What is the band gap of disilver tungstate? It is 3.21 eV. It takes approximately 2.08 eV to lift an electron across the band gap of C18H10Cl2O2S2.